Terbium is a metal (Eg = 0 eV).

Tb4O4Se3 possesses a band gap of 1.38 eV.

KTbSe4 exhibits a band gap of about 1.65 eV.

Tantalum tetratelluride (TaTe4) is metallic, so its band gap is 0 eV.